How wide is the bandgap in Tl4SiSe4? It's about 1.7 eV.

With a bandgap of 0.19 eV, Tl4PbTe3 is a narrow-gap material.

What is the bandgap of RuTi? It has none, as it is a metal.

Dizinc titanate has a 3.44 eV bandgap.

BT2 has a wider bandgap (3.4 eV) than Rb2TiCu2S4 (2.19 eV).